PbGa2GeS6 is a semiconductor whose band gap is around 2.37 eV.

AgGaO2 (β) possesses a band gap of 2.18 eV.

With a band gap of about 5.96 eV, Gd3Ga3Al2O12 is an insulator.

For CeGa2, the band gap is zero.